The accepted value for the band gap of Sr3GeOSe4 is 3.52 eV. Distrontium magnesium disilicate (Sr2MgSi2O7)'s band gap is 7.0 eV. Sr2MnGe2O7 is known to have a band gap of about 3.5 eV. Another example is Sr2ZnCu2(SO)2, with a band gap of approximately 2.7 eV.